It takes 2.97 eV to lift an electron across the band gap of TiOF2. Dy4Ti(SeO)4 is a narrow-gap material with a band gap of approximately 0.31 eV. The valence and conduction bands of Cs2TiBr6 are separated by around 1.8 eV. Ti3GaO has no band gap: it is a metal.